Bandgap
- Cs3Bi2Br4.44I4.56: 2.13 eV
- BiOBr0.625I0.375: 1.84 eV
- KBr: 7.4 eV
- NaBrO3: 4.85 eV